Table 3. Band gap of some solids
Material	$E_g$ (eV)
CeSi₂	0
CeNi₂Sn₂	0